Ba2CoO2Ag2Se2's gap is about 1.49 eV.

AgIn0.95Sn0.05O2's gap is about 2.05 eV.